Band gap
- As₃W₂: 0 eV
- In3As1.989P1.011: 0.7 eV
- LaOs₄As₁₂: 0 eV
- Pb₂As₂S₅: 1.64 eV